LaFeSiH has no band gap: it is a metal. How wide is the band gap in FeGa2.466Al0.534? It's around 0.35 eV. With a band gap of approximately 1.31 eV, ZnFe4CoO8 is a semiconductor. Another example is cadmium ferrite, with a band gap of 2.3 eV. TaFeSb is characterized by a band gap of 0.53 eV. K0.8Fe1.6Se2 is a semiconductor with a band gap of approximately 0.5 eV. Fe3Sc2Si5 is metallic, so its band gap is 0 eV. Another example is ferric niobate, with a band gap of 2.05 eV. FeGa2.634Al0.366 is a narrow-gap material. Its band gap is around 0.4 eV. LaFe2As2 is a metal, with no band gap.